Reported measurements

- GaSb (F-43m, (110) face): ionisation energy (measured) 4.91 eV
- TiO2 (P42/mnm, (110) face): ionisation energy (measured) 8 eV
- CsK2Sb (Fm-3m, film): ionisation energy (measured) 1.9 eV
- Zn1.12Sn0.88N2 (P63mc): ionisation energy (measured) 5.6 eV
- CuI (F-43m, film): ionisation energy (measured) 5.84 eV
- Cs2SnI6 (Fm-3m, powder, 300 K): ionisation energy (measured) 5.94 eV
- ZnO (P63mc, (10-10) face): ionisation energy (measured) 7.82 eV
- SrSnO3 (Pnma, film, 11 nm): ionisation energy (measured) 8.024 eV
- CH(NH2)2SnBr3 (Pm-3m, film): ionisation energy (measured) 6.23 eV
- InCuSe2 (I-42d, (011) face): ionisation energy (measured) 5.65 eV
- Cu2O (Pn-3m, surface, (111) face, cuprite, simple cubic, 300 K): ionisation energy (measured) 5.54 eV
- ZnO (P63mc, (10-10) face): ionisation energy (measured) 8 eV
- CeO2 (Fm-3m, film, (100) face): ionisation energy (measured) 7.6 eV
- BaZn2P2 (I4/mmm, powder): ionisation energy (measured) 4.9 eV
- ZrSe2 (P-3m1, (001) face): ionisation energy (measured) 6.12 eV
- Sb2Se3 (Pnma, surface, (100) face, orthorhombic, Pbnm setting): ionisation energy (measured) 5.13 eV
- GeS (Pnma, surface, orthorhombic (GeS-type, Pnma)): ionisation energy (measured) 5.7 eV
- CsPbCl3 (Pnma, film): ionisation energy (measured) 6.8 eV